BaZrS3 possesses an energy gap of 1.81 eV. CdIn2S4 has a wider energy gap (2.28 eV) than Eu3S4 (1.7 eV). Consider Cu0.8Ag0.2In5S8, which has an energy gap of approximately 1.34 eV. The energy gap in LaFS0.25Se0.75 amounts to 2.28 eV. Eg(TlSbS2) = 1.56 eV.